The band gap is 1.2 eV for NaScTe2, 5.18 eV for NaMnPO4, 0.28 eV for Pb0.975Na0.025Se0.5S0.25Te0.25, 5.0 eV for NaSb3F10, 2.23 eV for NaAsS2 and 0 eV for Na3Cu4S4.